| Crystal | Band gap (eV) |
|---|---|
| CuGa3S5 | 2.4 |
| In1.2Ga0.8HgSe4 | 1.79 |
| Ga4SnS7 | 3.1 |
| GaTe | 1.66 |